Cu3YSe3 possesses a band gap of approximately 0.88 eV.

For Cu2CdSnSe4, the band gap is approximately 0.94 eV.

Another example is Cu0.11Li0.89GaO2, with a band gap of 3.0 eV.

CuTh2 is a metal (Eg = 0 eV).

Cu2ZnSn0.3Ge0.7S4 is characterized by a band gap of 1.98 eV.

Au3Cu has no band gap: it is a metal.